The bandgap of NiMnSb is 0 eV, as it is metallic.

CeNi2Ge2 is a metal, with no bandgap.

Ni0.5Zn0.5Fe2O4 is a semiconductor with a bandgap of around 2.02 eV.

YbNi2 is metallic, so its bandgap is 0 eV.